Forbidden gap
- CuGa0.95In0.05S2: 2.41 eV
- Sr2GeGa2S6O: 3.15 eV
- Ga4SnSe7: 2.55 eV
- Al0.8Ga0.2Sb: 1.49 eV